Measured properties

- FeS (P4/nmm): unit cell (measured) a = 3.68 Å
- Ca3Ge2P4 (P21/c): unit cell (measured) a = 7.123 Å, b = 17.459 Å, c = 7.045 Å